Going from Tl2Ge2S5 to BaSF, the energy gap rises from 2.6 eV to 2.7 eV.

As2S3 is a semiconductor with an energy gap of 2.5 eV.

Consider Ag6PS5Cl, which has an energy gap of around 2.01 eV.

How wide is the energy gap in Rb2Au2Cd2S4? It's around 2.81 eV.

The energy gap in CsInSn2S6 amounts to about 2.47 eV.

The energy gap in Sb2S3 amounts to about 1.7 eV.

Li2SrGeS4 and Li6PS5Cl have energy gaps of 3.75 and 3.88 eV, respectively.

Consider Fe2GeS4, which has an energy gap of 1.36 eV.